Cu2Sn0.5Si0.5S3
Energy gap: 1.4 eV

CsCuZrS3
Energy gap: 1.42 eV